Laboratory data

Fe (Fm-3m, 1173 K): Tetragonal shear constant C' = (C11 - C12)/2 of bcc iron at 1173 K, lower than the 0.16 x 10^12 dyn/cm2 of fcc iron at 1428 K by measurement -> value 0.1 10^12 dyn/cm2